CsGaS₃ is a semiconductor. Its band gap is 2.78 eV.

Mo₆S₈Tb is a metal, with no band gap.